Values from experiment

[measured] Sn4OF6 (P212121): unit cell = b = 10.681 Å
[measured] C8H9NO5S (P-1, 130 K): unit cell = 10.06 Å³ per atom
[measured] UTl2(AgSe2)2 (C2/m, 100 K): unit cell = a = 14.492 Å, b = 4.23 Å, c = 9.475 Å
[measured] C7H11NO4S (P-1, 296 K): unit cell = 9.32 Å³ per atom